| composition | electronic permittivity, measured |
|---|---|
| Sr2Cu(ClO)2 (I4/mmm, in the basal plane) | 4.83 |